Ta3Pd3Te14 has no bandgap: it is a metal.

SrPd3O4 and ScPdSb have bandgaps of 0.22 and 0.23 eV, respectively.

Ag2PbGeS4's bandgap is about 1.68 eV.